Bandgap
- BaGa₄Se₇: 2.64 eV
- BaAu₂S₂: 2.49 eV
- BaCd₂P₂: 1.46 eV
- BaGa₂GeS₆: 3.26 eV
- Ba₂YInTe₅: 1.36 eV
- Ba₂SnS₃F₂: 3.21 eV
- BaLa₄Ti₄O₁₅: 3.85 eV
- BaF₂: 10.59 eV
- BaSn₅: 0 eV
- BaSF: 2.7 eV